When BaCd2P2 (P-3m1, powder) is measured, the highest zone-centre phonon is 262 cm⁻¹. When KFe(SO4)2 (C2/m, powder) is measured, the highest zone-centre phonon is 1249 cm⁻¹. Researchers measured KBH4 (Fm-3m, powder, rock salt type, face-centred cubic) and found that its highest zone-centre phonon is 2305 cm⁻¹. When Ge0.86Sn0.14 (Fd-3m, 300 K) is measured, the highest zone-centre phonon is 292.4 cm⁻¹. Researchers measured CsAgC2 (P42/mmc, powder) and found that its highest zone-centre phonon is 1965 cm⁻¹. When CdGa2Te4 (I-4) is measured, the highest zone-centre phonon is 234 cm⁻¹. When KMgF3 (Pm-3m) is measured, the highest zone-centre phonon is 456.7 cm⁻¹. When SrTiO3 (Pm-3m, cubic perovskite, 300 K) is measured, the highest zone-centre phonon is 544 cm⁻¹. When Ge0.875Sn0.125 (Fd-3m, diamond cubic, biaxially strained, 125 K) is measured, the highest zone-centre phonon is 295 cm⁻¹. When Co3O4 (Fd-3m, polycrystal, 295 K) is measured, the highest zone-centre phonon is 689.6 cm⁻¹. Researchers measured InAs (P63mc, nanostructure, 78 K) and found that its highest zone-centre phonon is 217.2 cm⁻¹. When SrTiO3 (Pm-3m, cubic perovskite) is measured, the highest zone-centre phonon is 546 cm⁻¹. When Cs3Sb2Br9 (P-3m1, powder, trigonal layered halide perovskite) is measured, the highest zone-centre phonon is 210.9 cm⁻¹. Researchers measured GdAsO4 (I41/amd) and found that its highest zone-centre phonon is 887 cm⁻¹. When Bi2Te3 (R-3m, film, trigonal layered (quintuple layers)) is measured, the highest zone-centre phonon is 132 cm⁻¹. Researchers measured FeSb2 (Pnnm, orthorhombic Pnnm, 295 K) and found that its highest zone-centre phonon is 269 cm⁻¹. Researchers measured HoVO4 (I41/amd) and found that its highest zone-centre phonon is 891 cm⁻¹. Researchers measured K2PtCl4 (P4/mmm, powder) and found that its highest zone-centre phonon is 333 cm⁻¹. When Co0.4Zn0.6Fe2O4 (Fd-3m) is measured, the highest zone-centre phonon is 682 cm⁻¹. Researchers measured LiTiCrO4 (Fd-3m) and found that its highest zone-centre phonon is 665 cm⁻¹. Researchers measured CaIr0.5Rh0.5O3 (Cmcm) and found that its highest zone-centre phonon is 648 cm⁻¹. Researchers measured MnCO3 (R-3c, rhodochrosite (calcite type), 300 K) and found that its highest zone-centre phonon is 1419 cm⁻¹. Researchers measured KNbO3 (Amm2, ceramic, orthorhombic perovskite, 300 K) and found that its highest zone-centre phonon is 602 cm⁻¹. When CsBr (Pm-3m) is measured, the highest zone-centre phonon is 76.39 cm⁻¹.